PbGa4S7 is a wide-gap material with a bandgap of about 3.08 eV. Another example is Gd4GaSbS9, with a bandgap of 2.41 eV. C2H8CdI2N4S2 has a wider bandgap (3.83 eV) than AgBi(PS3)2 (1.7 eV). Ag2CdGeS4 is a semiconductor. Its bandgap is around 2.32 eV. The bandgap in Na2Zn2S3 amounts to 3.6 eV. The conduction band of Cu2BaSnSe2S2 lies 1.63 eV above its valence band. C10H4N4S4 has a wider bandgap (2.61 eV) than K2Sn2S8 (2.16 eV). The bandgap of OsAsS is 1.3 eV.